Tin hexaselenohypodiphosphate (Sn₂P₂Se₆) has a 1.73 eV band gap.

Cs₂SnP₂Se₆ has a band gap of about 2.06 eV.

CsAgPSe₃ exhibits a band gap of around 2.55 eV.

Take the band gap of diantimony triselenide (Sb₂Se₃) to be 1.2 eV.